- Pb3O4 (P42/mbc, film, minium, diffuse reflectance UV-Vis spectroscopy): band gap (experimental) 2.13 eV
- HgBr2 (Cmc21): band gap (experimental) 3.3 eV
- HgBr2 (Cmc21, diffuse reflectance): band gap (experimental) 3.6 eV
- Li2Ti6O13 (C2/m, powder): band gap (experimental) 3.52 eV